Values from experiment

When Eu0.876Ba0.124O (Fm-3m) is measured, the unit cell is a = 5.19 Å.

When NaLiFePO4F (Pnma, 300 K) is measured, the unit cell is a = 10.985 Å, b = 6.369 Å, c = 11.434 Å, 11.11 Å³ per atom.

When Co3Sn2S2 (R-3m, powder) is measured, the unit cell is a = 5.375 Å, c = 13.189 Å.

Researchers measured C7H7BrN2S (P-1, 100 K) and found that its unit cell is 11.90 Å³ per atom.

Researchers measured C3H15B9S (P-1, 150 K) and found that its unit cell is 9.51 Å³ per atom.

Researchers measured KH2SeNO3 (P21/c, 298 K) and found that its unit cell is 13.79 Å³ per atom.

When K2Ni4P4O15 (C2/c) is measured, the unit cell is 12.46 Å³ per atom.

Researchers measured Cu4Si4Pb4C4ClO28 (I4/m) and found that its unit cell is a = 14.234 Å, c = 6.103 Å, 13.74 Å³ per atom.

When CeIrGe3 (I4mm, 300 K) is measured, the unit cell is a = 4.401 Å.

When SrZn2 (Imma) is measured, the unit cell is a = 4.779 Å, b = 7.795 Å, c = 7.82 Å, 24.28 Å³ per atom.

When LiH4CPO3 (P21/c, 85 K) is measured, the unit cell is 9.95 Å³ per atom.

Researchers measured LaAuGe (P63mc) and found that its unit cell is c = 8.16 Å.

When Bi2O3 (Pn-3m) is measured, the unit cell is a = 5.45 Å, 16.19 Å³ per atom.

When YNi3CoSi (P6/mmm, hexagonal CaCu5-type, 300 K) is measured, the unit cell is a = 4.896 Å, c = 3.967 Å.

When MnSnTeO6 (P321, powder, chiral trigonal, MnSb2O6 type, 15 K) is measured, the unit cell is a = 8.774 Å, c = 4.785 Å.

When C22H12S4 (P-1, 93.2 K) is measured, the unit cell is a = 5.929 Å, b = 7.85 Å, c = 18.07 Å.

Researchers measured LiHoF4 (I41/a, nanostructure) and found that its unit cell is a = 5.15 Å, c = 10.751 Å.

Researchers measured Fe0.9Ni2.1(PO4)2 (P21/c, 295 K) and found that its unit cell is b = 4.707 Å.

When YVSe2O8 (Aem2, 298 K) is measured, the unit cell is a = 10.404 Å, b = 7.59 Å, c = 7.834 Å, 12.89 Å³ per atom.

When C26H23N5S2 (P-1, 173 K) is measured, the unit cell is 12.18 Å³ per atom.

When LaPd3 (Pm-3m) is measured, the unit cell is a = 4.234 Å, 18.98 Å³ per atom.

Researchers measured Ba17Ho16Zn8Pt4O57 (I4/m) and found that its unit cell is a = 22.84 Å, c = 5.722 Å, 14.63 Å³ per atom.

Researchers measured Fe5Si3O12 (Ia-3d) and found that its unit cell is a = 11.72 Å, 10.06 Å³ per atom.

Researchers measured CsVI3 (P63/mmc) and found that its unit cell is a = 8.124 Å, c = 6.774 Å, 38.72 Å³ per atom.

When Co2MnSn (Fm-3m, polycrystal) is measured, the unit cell is a = 5.987 Å.

When SrCr2O7 (P42/nmc) is measured, the unit cell is a = 11.193 Å, c = 9.48 Å, 14.85 Å³ per atom.

Researchers measured MgSiO3 (Pbca, powder, 293 K) and found that its unit cell is a = 5.174 Å.

Researchers measured VPH5O7 (P21/c) and found that its unit cell is 9.51 Å³ per atom.

Researchers measured MnO2 (Pnma) and found that its unit cell is a = 9.27 Å, b = 2.866 Å, c = 4.533 Å, 10.04 Å³ per atom.

Researchers measured V2O5 (Pmmn, 292 K) and found that its unit cell is a = 3.564 Å, b = 11.512 Å, c = 4.368 Å, 12.80 Å³ per atom.

Researchers measured HoNbO4 (C2/c, powder) and found that its unit cell is c = 5.074 Å.

When V6O13 (C2/m) is measured, the unit cell is 11.49 Å³ per atom.